Measured properties

Mn2AlB2 (Cmmm): Upper Curie temperature (a ferromagnetic component appears on cooling the antiferromagnet) with 69% of the Mn replaced by Fe | experimental | value 205 K
Zr2Ni (I4/mcm, polycrystal): Bulk superconducting transition temperature from heat capacity with Fe on 40% of the Ni sites of Zr2Ni (undoped Zr2Ni shows no bulk transition above 1.8 K) | experimental | value 2.6 K
CeIn5Rh (P4/mmm): Néel temperature of the incommensurate (1/2, 1/2, 0.298) antiferromagnetic order with 30% of Rh replaced by Co (3.8 K undoped) | experimental | value 3.7 K
VO2 (P42/mnm, film, 2 nm, (001) face): Temperature of the metal-insulator transition (rutile metal above, V-V dimerised insulator below) of a VO2(001) film about 2 nm thick strained to TiO2(001), raised from 293 K at 7-10 nm | experimental | value 309 K